Some typical values of the band gap are 0.15 eV for HoNiSb, 0.15 eV for HoNi0.92Sb, 0 eV for holmium, 2.07 eV for holmium orthoferrite, 0 eV for holmium dodecaboride and 3.29 eV for holmium orthochromite.